Ca2MgSi2O7 has a 7.0 eV band gap.

Zn0.4Mg0.6WO4 is a wide-gap material. Its band gap is 4.76 eV.

The band gap of Cs2MgGe3Se8 is about 2.04 eV.

The band gap of CeMg2 is 0 eV, as it is metallic.